The valence and conduction bands of CsEuCl₃ are separated by 2.91 eV.

What is the energy gap of Eu₂O₃? It is approximately 4.3 eV.

With an energy gap of 1.8 eV, CdEr₂S₄ is a semiconductor.

Er₂Al₃Si₂ is a metal, with no energy gap.